Task: give the experimental result for TaSe2 (P63/mmc).
Answer: unit cell a = 3.455 Å, c = 25.149 Å, 21.67 Å³ per atom

Q: What unit cell has been measured for Na6Cd16Au7 (Fm-3m, 293 K)?
A: a = 13.589 Å, 21.63 Å³ per atom.